$E_g$(InS) = 1.9 eV. It takes approximately 1.95 eV to lift an electron across the bandgap of Cu2BaSnS4. The accepted value for the bandgap of SnS0.1Se0.9 is 0.86 eV. How wide is the bandgap in Cs2Hg3S4? It's around 2.81 eV. With a bandgap of 0.27 eV, NiS2 is a narrow-gap material. Co0.3333TiS2 is a metallic conductor, and has no bandgap. The valence and conduction bands of SrGa2S4 are separated by 4.4 eV. How wide is the bandgap in Mn0.5Cd0.5S? It's approximately 2.24 eV. Tl3SbS3 ($E_g$ = 1.8 eV) is a semiconductor. NbS2Cl2 has a 1.89 eV bandgap.